RbHgSbSe3 has a 1.75 eV band gap.

USbTe has a band gap of 0 eV. It is a metal.